Measured properties

According to lab measurements, AgMgF3 (Pm-3m, powder) has a unit cell of a = 3.918 Å.
In the laboratory, LiRhMnO4 (Fd-3m, powder, cubic spinel) shows a unit cell of a = 8.3 Å.
In the laboratory, ZnFe1.4Ga0.6O4 (Fd-3m) shows a unit cell of a = 8.418 Å.
According to lab measurements, MnAlNi2 (Pm-3m) has a unit cell of a = 2.909 Å.
According to lab measurements, PHN2 (P212121, powder) has a unit cell of a = 4.655 Å, b = 4.659 Å, c = 7.056 Å.
In the laboratory, Cu12Sb4S13 (I-43m, 295 K) shows a unit cell of a = 10.329 Å, 19.00 Å³ per atom.
In the laboratory, Mg0.2Fe2.8O4 (Fd-3m) shows a unit cell of a = 8.399 Å.
According to lab measurements, CuH16C4S2N4O3 (P21/c, 293 K) has a unit cell of 9.08 Å³ per atom.
In the laboratory, YbS (Fm-3m, polycrystal, 300 K) shows a unit cell of a = 5.695 Å.
According to lab measurements, Rh3Sn2S2 (R-3m, 293 K) has a unit cell of a = 5.612 Å.
In the laboratory, CaTmMn2O6 (Pnma) shows a unit cell of a = 5.47 Å, b = 7.416 Å, c = 5.283 Å.
According to lab measurements, CaBi2 (Cmcm, powder, ZrSi2-type orthorhombic, 273 K) has a unit cell of b = 17.095 Å.
In the laboratory, PuPt3 (Pm-3m) shows a unit cell of a = 4.107 Å, 17.32 Å³ per atom.
In the laboratory, AgUF6 (P42/m, 100 K) shows a unit cell of c = 7.946 Å.
In the laboratory, La5Sn3Br (P63/mcm) shows a unit cell of a = 9.637 Å, c = 6.931 Å.
According to lab measurements, Ca5P3O12F (P63/m) has a unit cell of a = 9.394 Å, c = 6.897 Å, 12.55 Å³ per atom.